Experimental results

formula & method & unit cell \\
\hline
Bi2Se3O10 (C2/c, 173 K) & experiment & b = 7.438 Å \\
KMnF3 (Pnma, powder, 10 K) & experiment & a = 5.888 Å \\
ScTa(PbO3)2 (Fm-3m, powder) & experiment & a = 8.136 Å \\
BaMnGe (P4/nmm) & experiment & a = 4.521 Å, c = 7.906 Å, 26.93 Å³ per atom \\